Values from experiment

Experiment gives Mg6MnO8 (Fm-3m, powder) a unit cell of a = 8.382 Å. Experiment gives Ho3NbO7 (Fm-3m) a unit cell of a = 5.26 Å. Experiment gives K5GaSe4 (Pbca) a unit cell of a = 12.588 Å, b = 12.899 Å, c = 15.665 Å, 31.79 Å³ per atom. Experiments find that C6H4O5N2 (P212121) has a unit cell of a = 5.168 Å, b = 6.106 Å, c = 23.24 Å, 10.78 Å³ per atom. Experiments find that CePd2.02Ge1.98 (I4/mmm, ThCr2Si2-type tetragonal) has a unit cell of a = 4.34 Å, c = 10.034 Å. Experiment gives Ba2BiRuO6 (Cmcm, 293 K) a unit cell of a = 6.036 Å, b = 10.353 Å, c = 20.294 Å, 15.85 Å³ per atom. Experiment gives NiMoO4 (C2/m, powder) a unit cell of a = 9.592 Å, b = 8.755 Å, c = 7.655 Å. Experiments find that C3H4O2N (P21/c, 296 K) has a unit cell of 10.07 Å³ per atom.